With a band gap of 3.51 eV, Li₂Ga₂GeS₆ is a wide-gap material. CsLi0.2W1.8O6 is known to have a band gap of about 3.5 eV. With a band gap of 4.15 eV, Li₃GaN₂ is a wide-gap material. The band gap is 4.0 eV in Li₂SnTeO₆, against 2.27 eV in Li₂HgGeSe₄. CaLiAu is a metal, with no band gap. The accepted value for the band gap of Li₃AlP₂ is 2.75 eV. The band gap of Li₃Bi (0.7 eV) is narrower than that of LiGa0.55In0.45Te2 (1.84 eV). The accepted value for the band gap of Li₂CoSnS₄ is about 2.42 eV.